Experimental results

## SmZn2 (Imma)
Measured results
unit cell: a = 4.552 Å, b = 7.299 Å, c = 7.59 Å, 21.01 Å³ per atom

## C6H7P3O3N3Cl3F6 (Cc, 120 K)
Measured results
unit cell: 13.01 Å³ per atom

## Na2BeSi2O6 (Fddd)
Measured results
unit cell: a = 6.87 Å, b = 21.1 Å, c = 21.1 Å, 11.59 Å³ per atom

## Cd0.959Ni0.041S (P63mc, film)
Measured results
unit cell: a = 4.152 Å, c = 6.728 Å